{"formula": "TiPd (Pmma): Average change in the B2 to B19 martensite start temperature of TiPd per at.% Hf (of all atoms) put in place of Ti, up to 5 at.%; negative means Hf lowers it", "source": "measured", "value [degC per at.% Hf]": -15}